Band gap
- Li2Co(WO4)2: 2.96 eV
- SnI2(O3F)2: 4.08 eV
- CdO: 0.84 eV
- ScV0.3P0.7O4: 3.94 eV